NiMnSb has no forbidden gap: it is a metal.

In0.14Ga0.86Sb has a forbidden gap of about 0.55 eV.

NaSbO3 has a 3.6 eV forbidden gap.

ScPdSb is a narrow-gap material with a forbidden gap of approximately 0.23 eV.

The forbidden gap is 1.1 eV in Ca6Sb0.94Bi1.06N2, against 0.95 eV in Cu3SbSe3.

E_g(KSb5S8) = 1.82 eV.

How wide is the forbidden gap in Mg(SbO3)2? It's 4.05 eV.

What is the forbidden gap of TaSb2? It has none, as it is a metal.

BiSbYO4Cl has a 2.35 eV forbidden gap.